The band-gap energy is 3.29 eV for TmCrO₃, 3.66 eV for Lu0.5Tm0.5VO4, 5.4 eV for Tm₂O₃, 0 eV for TmMo₆S₈, 0 eV for TmMo₆Se₈ and 2.01 eV for CsCdTmTe₃.